| Crystal | Band gap (eV) |
|---|---|
| BaSn2S5 | 2.35 |
| Cu2SiS3 | 2.56 |
| AgBi(PS3)2 | 1.7 |
| Rh17S15 | 0 |
| LaGaS2O | 3.0 |
| CuV2S4 | 0 |